Values from experiment

## V (Im-3m)
Lab-measured results
unit cell: a = 3.032 Å, 13.94 Å³ per atom

## ErNiAl4Ge2 (R-3m, polycrystal)
Lab-measured results
unit cell: a = 4.072 Å, c = 30.722 Å

## ScAlGe (Cmcm)
Lab-measured results
unit cell: a = 3.934 Å, b = 9.928 Å, c = 5.519 Å

## NdNi9Si4 (I4/mcm, powder)
Lab-measured results
unit cell: c = 11.457 Å

## Ca0.46Sr1.54PbGe2 (Pbam)
Lab-measured results
unit cell: c = 4.585 Å

## NaBS2 (R-3c)
Lab-measured results
unit cell: a = 15.118 Å, c = 7.512 Å, 20.65 Å³ per atom

## KSmS2 (R-3m, 293 K)
Lab-measured results
unit cell: a = 4.117 Å, c = 21.888 Å, 26.78 Å³ per atom

## K2TcF6 (P-3m1, 213 K)
Lab-measured results
unit cell: a = 5.796 Å, c = 4.614 Å

## Zr5AlSn2 (I4/mcm)
Lab-measured results
unit cell: a = 11.181 Å, c = 5.538 Å

## Hf(MoO4)2 (Pmn21, powder, 295 K)
Lab-measured results
unit cell: a = 5.842 Å, b = 7.282 Å, c = 9.077 Å

## Mg2H18C10N4O15 (C2/c, 293 K)
Lab-measured results
unit cell: 9.50 Å³ per atom

## CuZn4 (P63/mmc)
Lab-measured results
unit cell: a = 2.738 Å, c = 4.294 Å